The band gap of ditantalum nitride is 0 eV, as it is metallic. PbTa2V2O11 exhibits a band gap of approximately 2.24 eV. The conduction band of CsTaGeS5 lies 1.99 eV above its valence band. Sr2Ni0.2Zn0.8TeO6 possesses a band gap of 4.05 eV. The conduction band of Sr2Cu(ClO)2 lies about 2.0 eV above its valence band. Sr2ZnCu2(SO)2's band gap is 2.7 eV.